It takes 2.5 eV to lift an electron across the bandgap of C₁₄H₁₄N₂O₂. H₂ is an insulator with a bandgap of approximately 15.0 eV. For SiHO0.14, the bandgap is about 2.47 eV. How wide is the bandgap in C₂₂H₁₄ (P-1)? It's 1.78 eV.